YBa2Cu3O6 is a semiconductor whose band gap is 1.7 eV.

For BaZn2As2, the band gap is about 0.23 eV.

The band gap of K2BaP2S6 is approximately 4.1 eV.

The accepted value for the band gap of Ba3In2Cu2Se2O5 is about 1.32 eV.

BaTeH2(OF2)2 is known to have a band gap of 5.9 eV.

What is the band gap of Ba3SiO? It is 0.62 eV.

The band gap of BaPt4Ge12 is 0 eV, as it is metallic.

What is the band gap of Ba2ScSbO6? It is 4.2 eV.

For Ba5In4Te4S7, Eg = 2.13 eV.

BaCo2As2 has no band gap: it is a metal.